Take the gap of BiRhO₃ to be 1.3 eV. Y₂Rh₃Sn₅ is metallic, so its gap is 0 eV. What is the gap of U₃Sb₄Rh₃? It has none, as it is a metal. What is the gap of Ce₂Rh₃Si₅? It has none, as it is a metal. Rh₃Si₅Y₂ is a metal ($E_g$ = 0 eV). Rh₃La₇ is a metallic conductor, and has no gap.